Laboratory data

Task: give the experimental result for K2CO3 (P21/c, at 298 K, by x-ray diffraction, on a powder, to another P2₁/c phase, between 2.3 and 3.1 GPa).
Answer: transition pressure 2.3 GPa

Q: What transition pressure has been measured for Cs3Sb2Br9 (P-3m1, roughly, to a monoclinic P2₁/n structure, by x-ray diffraction, on a powder)?
A: 8 GPa.